[measured] AlNi0.71Cu0.29 (Pm-3m): unit cell = a = 2.9 Å